Consider GaInP2, which has a band gap of 1.9 eV.

For copper diphosphide, E_g = 1.55 eV.

Na3In2P3 and magnesium germanium diphosphide (MgGeP2) have band gaps of 1.27 and 2.0 eV, respectively.

The band gap of HfOsP is 0 eV, as it is metallic.

For LiMgP, the band gap is 2.43 eV.

Consider ruthenium tetraphosphide (RuP4), which has a band gap of around 0.38 eV.

Na0.3K0.7Ag2PS4 exhibits a band gap of 2.89 eV.

The conduction band of iridium diphosphide (IrP2) lies around 1.1 eV above its valence band.

CsAgPSe3 is a semiconductor with a band gap of 2.55 eV.